Experimental results

| formula | ordered moment [μB], experimental |
|---|---|
| TiFe2 (P63/mmc, the largest, on the 6h site, at 4 K, for Fe) | 1.4 |
| PdCrO2 (R-3m, delafossite, for Cr, 2 K) | 2.2 |
| BaMn2As2 (I4/mmm, powder, tetragonal ThCr2Si2-type, for Mn, 10 K) | 3.88 |
| CsMnF3 (Pm-3m, powder, for Mn, 10 K) | 4.77 |
| Li2MnO3 (C2/m, monoclinic layered honeycomb, for Mn, 10 K) | 2.29 |
| PrMnSi2 (Cmcm, below 35 K, by neutron diffraction, for Pr) | 2.04 |
| Ce2RhIn8 (P4/mmm, alternating CeRhIn5 and CeIn3 layers, for Ce) | 0.55 |
| TbCuSb2 (P4/nmm, at 1.4 K, by neutron diffraction, on a powder, for Tb) | 7.8 |
| TbSb (Fm-3m, at a low temperature, by neutron diffraction, for Tb) | 8.2 |
| Mn2FeMoO6 (R3, powder, for Mn, 10 K) | 3.8 |
| LaMnFeGe2 (I4/mmm, for Mn, 2 K) | 2.76 |
| CePd2Ge2 (I4/mmm, powder, ThCr2Si2-type tetragonal, for Ce, 1.8 K) | 0.85 |
| CsVCl3 (P63/mmc, extrapolated to 0 K, by neutron scattering, for V) | 1.97 |
| Ba2CoGe2O7 (P-421m, melilite type, orthorhombic Cmm2 description, for Co, 4 K) | 2.7 |
| CaNi3P4O14 (P21/c, powder, monoclinic trimer chain, for Ni, 1.5 K) | 1.98 |
| U3As4 (I-43d, for U, 4 K) | 1.85 |
| SrMnSb2 (Pnma, orthorhombic Pnma, for Mn) | 3.8 |
| Cu0.972Mg0.028GeO3 (Pmma, for Cu, 1.3 K) | 0.36 |
| KAgF3 (Pnma, give or take 0.15, at 2 K, by neutron diffraction, on a powder, for Ag) | 0.47 |
| Ce(Ru0.5Fe0.5)2Al10 (Cmcm, orthorhombic YbFe2Al10-type, for Ce, 5 K) | 0.17 |
| UCoGa (P-62m, hexagonal ZrNiAl-type, for U, 2 K) | 0.74 |
| CoSbRh2 (I4/mmm, for Co, 25 K) | 1.95 |
| Lu(Fe2Ge)2 (P42/mnm, in the low-temperature orthorhombic phase, by neutron diffraction, for Fe) | 0.44 |
| Sr2IrO4 (I41/a, tetragonal layered perovskite, for Ir) | 0.21 |
| ErPt (Pnma, polycrystal, for Er, 4.2 K) | 8.1 |
| Sr2TbIrO6 (P21/c, powder, for Tb, 2 K) | 6.6 |
| Nd2ZnIrO6 (P21/c, powder, monoclinic double perovskite, for Nd, 4 K) | 2.4 |
| CoFe0.5Al0.5 (Pm-3m, film, 10 nm, for Co, 300 K) | 1.28 |
| Sr2FeO4 (I4/mmm, powder, for Fe, 1.8 K) | 2.65 |
| Mn (I-43m, for Mn) | 0.2 |
| FeGe2 (I4/mcm, for Fe) | 1.2 |
| BiNp (Fm-3m, for Np) | 2.42 |